Laboratory data

formula & method & unit cell \\
\hline
VCoSb (F-43m, polycrystal, 93.01% dense) & experiment & a = 5.772 Å \\
Cu2.214Zn0.935Sn1.019Se4 (I-4) & experiment & a = 5.693 Å, c = 11.344 Å \\
Ba8V7O22 (R-3m) & experiment & a = 5.784 Å, c = 57.074 Å, 14.90 Å³ per atom \\
ThTe (Pm-3m) & experiment & a = 3.827 Å \\
CaV3O7 (Pnma, 219 K) & experiment & a = 10.442 Å, b = 10.367 Å, c = 5.286 Å, 13.01 Å³ per atom \\
Bi0.88Sb1.12Te3 (R-3m) & experiment & a = 4.301 Å, c = 30.501 Å \\
Y2Zn17 (R-3m) & experiment & a = 8.972 Å, c = 13.141 Å, 16.07 Å³ per atom \\
C18H32N2O4Zn (P2/c, 106 K) & experiment & 8.43 Å³ per atom \\
RbPr2CuSe4 (Cmcm, 293 K) & experiment & c = 14.593 Å \\
C4O4N2S4Cl3 (P21/c, 293 K) & experiment & 16.66 Å³ per atom \\
KLaPdO3 (C2/m, 294 K) & experiment & 15.97 Å³ per atom \\
PrSnPt (Pnma, powder) & experiment & a = 7.428 Å, b = 4.618 Å, c = 8.023 Å \\
Mg0.995Ti0.995Cr0.01O3 (R-3) & experiment & a = 5.054 Å, c = 13.896 Å \\
SmH2ClO2 (Pnma, 296 K) & experiment & a = 12.601 Å, b = 3.771 Å, c = 6.274 Å, 12.42 Å³ per atom \\
V2Cu2O7 (C2/c, powder, 30 K) & experiment & a = 7.725 Å, b = 8.001 Å, c = 10.125 Å \\
CsSnBr3 (Pm-3m, film) & experiment & a = 5.81 Å \\
Sb2O3 (Pccn) & experiment & a = 4.92 Å, b = 12.46 Å, c = 5.42 Å, 16.61 Å³ per atom \\
SnMo6S8 (R-3) & experiment & a = 9.181 Å, c = 11.363 Å, 18.43 Å³ per atom \\
C8H24Al2N2 (P21/c, powder, 293 K) & experiment & a = 7.402 Å, b = 12.966 Å, c = 7.288 Å \\
Co2VSn (Fm-3m) & experiment & a = 5.98 Å \\
Ag3Sb (Pmm2) & experiment & a = 3.008 Å, b = 4.828 Å, c = 5.214 Å, 18.93 Å³ per atom \\
EuB4O7 (Pmn21, powder) & experiment & a = 10.731 Å \\
C10H14Cl2MnN2O2 (P-1, 150 K) & experiment & 10.40 Å³ per atom \\
PH9C5N2O5 (P21/c, 297 K) & experiment & 9.98 Å³ per atom \\
LiZn (Fd-3m) & experiment & a = 6.209 Å \\
SrO (Fm-3m) & experiment & a = 4.931 Å, 14.99 Å³ per atom \\
NdMnGe (P4/nmm) & experiment & a = 4.173 Å \\
La2O3 (P-3m1) & experiment & a = 3.935 Å, c = 6.128 Å \\
YbCeSe3 (Cmcm) & experiment & a = 4.023 Å, b = 13.065 Å, c = 9.885 Å, 25.98 Å³ per atom \\
W2I4O3 (C2/m, 100 K) & experiment & b = 7.488 Å \\
Ba0.89Rb0.05Sn0.06Fe2As2 (I4/mmm, doped, tetragonal ThCr2Si2 type) & experiment & a = 3.925 Å, c = 13.21 Å \\
Zr4Rh2O (Fd-3m, powder, 295 K) & experiment & a = 12.381 Å \\